BaZr0.5Sn0.5O3 has a band gap of approximately 4.2 eV. Take the band gap of Ag₂BaGeSe₄ to be 1.57 eV. Ba₂Pt₉B₆ has no band gap: it is a metal. Eg(BaSnO₃) = 3.1 eV.